It takes approximately 3.39 eV to lift an electron across the band gap of Ga0.999Eu0.001N. What is the band gap of Na3C3N3O3? It is around 5.06 eV. Another example is Zr2.86N3.52O0.48, with a band gap of around 1.75 eV. CuTaN2 has a 1.5 eV band gap. ZnGeN2 has a band gap of around 3.3 eV. The accepted value for the band gap of Ca5As2(NH)2 is 2.01 eV.